Table 1. Band gap of some solids
Material	Eg (eV)
CeClO	3.05
cadmium(II) chloride	6.4
Cs₄PbCl₆	4.37
Cs2SnCl5.77Br0.23	4.63
silver monochloride (AgCl)	3.2
copper(I) tetrachloroaluminate	4.39